| Compound | Gap (eV) |
|---|---|
| Rb2Au2I6 | 1.11 |
| RbSnAsS5 | 2.07 |
| RbZnAgS2 | 2.05 |
| RbPb2Cl5 | 4.83 |
| K3Rb3Zn4Sn3Se13 | 2.6 |
| Rb2InP2S7 | 3.23 |
| Rb3Bi2Br9 | 2.62 |
| Rb2Hg3Sn2S8 | 2.4 |
| Rb2Sn2S8 | 2.16 |
| RbCuTeS3 | 1.95 |